Band gap
- Bi4MoWO12: 2.59 eV
- MgMo6S8: 0 eV
- Rb2Ba(MoO4)2: 4.4 eV
- TmMo6S8: 0 eV